With a band gap of 1.0 eV, Ag2S (monoclinic) is a semiconductor. The valence and conduction bands of Na2Ga2SiS6 are separated by 3.93 eV. How wide is the band gap in cadmium chromium sulfide? It's about 1.6 eV. Cu3NbS3.4Se0.6 is a semiconductor. Its band gap is around 2.44 eV.